Measured properties

CdCr2S4 (Fd-3m, from the magnetic susceptibility, on a single crystal) | lab-measured | Curie-Weiss temperature 155 K
MnNb2O6 (Pbcn, by magnetic susceptibility, on a powder) | lab-measured | Curie-Weiss temperature -24.5 K
GdCrO4 (I41/amd, fitted between 30 K and room temperature, from the magnetic susceptibility, on a powder) | lab-measured | Curie-Weiss temperature 21.2 K
DyInPt (P-62m, from the magnetic susceptibility, on a single crystal) | lab-measured | Curie-Weiss temperature 9.1 K
ZnCr2Se4 (Fd-3m) | lab-measured | Curie-Weiss temperature 115 K
CaCu3Ti4O12 (Im-3, the weakest of four ceramics tempered for different times, from the magnetic susceptibility, on a polycrystal) | lab-measured | Curie-Weiss temperature -34.6 K
TbTe3 (Cmcm, by a Curie–Weiss fit, on a single crystal) | lab-measured | Curie-Weiss temperature -9.66 K
EuAuAs (P63/mmc, in the basal plane, from a Curie–Weiss fit, on a single crystal) | lab-measured | Curie-Weiss temperature 5.3 K
VCl2 (P-3m1) | lab-measured | Curie-Weiss temperature -437 K
EuCr2As2 (I4/mmm, in the basal plane, from the magnetic susceptibility, on a single crystal, for Eu) | lab-measured | Curie-Weiss temperature 19 K
MnNi2Sb (Fm-3m, for Mn) | lab-measured | Curie-Weiss temperature 408 K
Ni2ScSbO6 (R3, from the magnetic susceptibility, on a powder) | lab-measured | Curie-Weiss temperature -120 K
Ca2Mn3O8 (C2/m, by magnetic susceptibility, on a polycrystal) | lab-measured | Curie-Weiss temperature -150.5 K
EuZn2Sb2 (P-3m1, along c, by magnetic susceptibility, on a single crystal) | lab-measured | Curie-Weiss temperature 11.7 K
Ba(FeSb3)4 (Im-3, from the susceptibility above 200 K, on a powder) | lab-measured | Curie-Weiss temperature 31 K
Cr2CuTe4 (Fd-3m, fitted from 450 to 650 K, from the magnetic susceptibility, on a powder, for Cr) | lab-measured | Curie-Weiss temperature 357 K
PdCrO2 (R-3m, roughly, fitted from 250 to 350 K, by magnetic susceptibility, on a powder) | lab-measured | Curie-Weiss temperature -500 K
Cr2F5 (C2/c, from the magnetic susceptibility) | lab-measured | Curie-Weiss temperature -95 K
CeNiC2 (Amm2, from the magnetic susceptibility, on a polycrystal, for Ce) | lab-measured | Curie-Weiss temperature -26 K
Ce2RhIn8 (P4/mmm, in the basal plane, for a field along a, fitted above 50 K, from the magnetic susceptibility, on a single crystal) | lab-measured | Curie-Weiss temperature -68 K
NdMg2Cu9 (P63/mmc, a mean over directions, from the magnetic susceptibility, on a single crystal) | lab-measured | Curie-Weiss temperature -5 K
Sr2YRuO6 (P21/c) | lab-measured | Curie-Weiss temperature -292 K
Lu2V2O7 (Fd-3m, from the high-temperature magnetic susceptibility, on a powder) | lab-measured | Curie-Weiss temperature 97.4 K
PrRh3B (Pm-3m, from the magnetic susceptibility, on a polycrystal) | lab-measured | Curie-Weiss temperature -7 K